Cu₃TbS₃ and Sr₅Ta₄O₁₅ have band gaps of 1.62 and 4.75 eV, respectively. TaSi₂ has no band gap: it is a metal. TaTe₄ is a metal, with no band gap.